With a band gap of around 3.12 eV, Ti0.9532V0.0468O2 is a wide-gap material. For Ti0.95Zr0.05O2, E_g = 2.81 eV. Y0.667Cu3Ti4O12 is a semiconductor with a band gap of 1.8 eV. Ti₂SC is a metallic conductor, and has no band gap.